compound, source, value [1e-4 1/GPa]
"Mg (P63/mmc, powder, 300 K): Initial slope d(c/a)/dP of the axial ratio of hcp Mg at room temperature (negative: c/a falls on compression), the linear term of the fit c/a = 1.624 - 9.3e-4 P + 2.5e-5 P^2 for P below 18.6 GPa", experimental, -9.3